With an energy gap of 1.76 eV, strontium metaplumbate (SrPbO₃) is a semiconductor. SrPd₂As₂ has no energy gap: it is a metal. SrMnGe₂O₆ possesses an energy gap of 3.39 eV. Another example is distrontium iridium tetroxide, with an energy gap of 0.62 eV. The energy gap of Sr₂SiS₄ is 4.35 eV. BaSr₂Sc₂Cu₂S₂O₅ is characterized by an energy gap of approximately 3.21 eV. For Sr0.93La0.07TiO3, the energy gap is about 3.15 eV. Strontium indate is a wide-gap material. Its energy gap is 3.6 eV. Sr2Ni0.2Zn0.8TeO6 has a 4.05 eV energy gap. Strontium bismuth tantalate's energy gap is about 4.0 eV.